The band gap of Cu₂S (chalcocite) is 1.2 eV. Cu₂MnGeS₄ is a semiconductor with a band gap of 2.21 eV. Eu₂CuO₄'s band gap is 1.7 eV. Eg(Nb₈Cu₂O₂₁) = 1.65 eV.